Ti0.995Cu0.005O2 ($E_g$ = 3.17 eV) is a wide-gap material. For Ti₄MnBi₂, the band gap is zero. TiIrSb is a semiconductor. Its band gap is 2.4 eV. With a band gap of around 1.9 eV, Y₂Ti₂O₅S₂ is a semiconductor.